The energy gap is 0.79 eV for Mg2Ge0.2Si0.8, 0.62 eV for Ge30P16Te8, 4.01 eV for C8H22N2O20 and 0 eV for LuH2.